The band gap of W3Si is 0 eV, as it is metallic.

Zinc silicon arsenide has a band gap of 1.7 eV.

With a band gap of approximately 2.0 eV, silicon triboride (SiB3) is a semiconductor.

Ce4Se3O4 is a semiconductor whose band gap is about 1.69 eV.